For La4Bi3, the band gap is zero.

LaInPt has a band gap of 0 eV. It is a metal.

Going from lanthanum copper oxytelluride (LaCuOTe) to LaOCuSe, the band gap rises from 2.31 eV to 2.8 eV.

Fe2Ge2La is a metal, with no band gap.

LaZnAsO's band gap is approximately 1.5 eV.

Lanthanum stannate (La2Sn2O7) (Eg = 4.5 eV) is a wide-gap material.

How wide is the band gap in LaN5Si3? It's around 4.5 eV.

Lanthanum (La) has no band gap: it is a metal.

Another example is lanthanum niobate, with a band gap of 4.35 eV.